Forbidden gap
- TmTe: 0.3 eV
- TmVO4: 3.7 eV
- Tm2S3: 2.43 eV
- Tm(IO3)3: 4.1 eV
- TmSbPd: 0.09 eV
- Pd2SnTm: 0 eV